Table 9. Band gap of some solids
Material	$E_g$ (eV)
Rb2Sn2S8	2.16
Si0.046Ge0.945Sn0.009	0.7
Ba3Sn0.87Bi2.13Se8	0.79
HgEuSnS4	2.14